Experimental results

Researchers measured TiNiO3 (R-3, powder, 0 K) and found that its static permittivity is 14.83.
Researchers measured BaV2O6 (C222, polycrystal) and found that its static permittivity is 11.78.